Values from experiment

- YSiNO2 (C2/c, 296 K): unit cell (experimental) 12.93 Å³ per atom
- InAgI4O12 (P21/c, 298 K): unit cell (experimental) 15.23 Å³ per atom
- Ni3Sn (P63/mmc): unit cell (experimental) a = 5.275 Å, c = 4.234 Å, 12.75 Å³ per atom
- CaGaAu3 (Pa-3, 273 K): unit cell (experimental) a = 9.088 Å, 18.77 Å³ per atom